In4SnSe4
Gap: 1.6 eV

Dy4O4Se3
Gap: 1.32 eV

PbS0.5Se0.5
Gap: 0.33 eV

CdGa2S2Se2
Gap: 2.67 eV

GeS0.79Se0.21
Gap: 1.49 eV

Ba2CoO2Ag2Se2
Gap: 1.49 eV

Y4O4Se2.83
Gap: 1.28 eV

ZnSe0.5Te0.5
Gap: 2.3 eV

CsHgGdSe3
Gap: 2.54 eV

Hg0.316Cd0.684Se
Gap: 1.03 eV